NaAl₁₁O₁₇ is an insulator whose band gap is 6.0 eV.

Another example is NaTePO₅, with a band gap of 3.83 eV.

Another example is Na₄MgSi₂Se₆, with a band gap of about 2.85 eV.

NaBa₄Ge₃S₁₀Cl exhibits a band gap of 3.49 eV.

What is the band gap of Na₂SnO₃? It is approximately 4.2 eV.

What is the band gap of Na₈Pb₂(Ge₂S₆)₂? It is approximately 2.43 eV.